| Material | $E_g$ (eV) |
|---|---|
| iron diselenide | 0.9 |
| Al₈Fe₄Np | 0 |
| PbFe₂Te₄ | 0.55 |
| PbFe0.5Nb0.5O3 | 2.67 |
| YFe₄P₁₂ | 0 |
| diiron trioxide (Fe₂O₃) | 2.2 |